Bandgap
- SrSn(PO4)2: 3.76 eV
- magnesium dititanate (MgTi2O5): 3.6 eV
- Sn0.97Ni0.03O2: 3.76 eV
- LiLu(MoO4)2: 3.58 eV
- copper tungstate (CuWO4): 2.3 eV
- Pu2TeO2: 0.65 eV